Table 1. Band gap of some solids
Material	Eg (eV)
Pb0.83Sn0.17Se	0.11
Pb0.9Cd0.1I2	2.4
lead(II) carbonate	4.4
Pb5(VO4)3Cl	2.99
lead fluorochloride	5.2
Pb0.8Sn0.2S	1.22
Cs4PbCl6	4.37
Pb3Na	0
SrPd2P2	0
LuPd2Sn	0